Cu₆GeWSe₈
Band gap: 1.59 eV

Pb0.91Ge0.09Se
Band gap: 0.28 eV

AgLa₃GeS₇
Band gap: 2.5 eV

Cu1.10Ga1.09Ge0.91S4
Band gap: 2.49 eV